Reported measurements

[experimental] Fe1.3Al0.6Ga0.1 (Pm-3m, 295 K): unit cell = a = 2.897 Å
[experimental] ZnCr2Se4 (I41/amd, powder, tetragonal distorted spinel, 5 K): unit cell = a = 7.419 Å, c = 10.486 Å
[experimental] Sr2MnSi2O7 (P-421m, 293 K): unit cell = a = 8.132 Å, c = 5.159 Å, 14.21 Å³ per atom
[experimental] C9H6FNO3S (P-1, 298 K): unit cell = 11.53 Å³ per atom
[experimental] CsNiCl3 (P63/mmc, 100 K): unit cell = a = 7.119 Å, c = 5.909 Å, 25.93 Å³ per atom
[experimental] Nb2FeO6 (Pbcn): unit cell = a = 14.245 Å, b = 5.728 Å, c = 5.042 Å, 11.43 Å³ per atom
[experimental] TiTl2I6O18 (R-3, 296 K): unit cell = a = 11.417 Å, c = 11.395 Å, 15.88 Å³ per atom
[experimental] NaMnH2C3O7 (P21/c, 130 K): unit cell = 11.80 Å³ per atom